Laboratory data

- CrI3 (R-3, powder, for Cr, 4 K): ordered moment (experimental) 3 μB
- CoRh2O4 (Fd-3m, powder, cubic spinel, for Co, 4 K): ordered moment (experimental) 3.1 μB